Some typical values of the band gap are 2.3 eV for NaInS2, 3.12 eV for AgIn(WO4)2, 1.5 eV for LiIn2CuSe4, 0.1 eV for Ba4In8Sb16, 0 eV for CeIn2Ni9 and 2.33 eV for Al0.44In0.56P.